Laboratory data

formula	value (experimental) [uC/cm2]
KNO3 (R3m, 403 K): Spontaneous polarisation of ferroelectric KNO3 (phase III) at 130 °C, which stays almost constant at this value under hydrostatic pressure (measurements reached 3000 kg/cm2, about 0.29 GPa)	10.4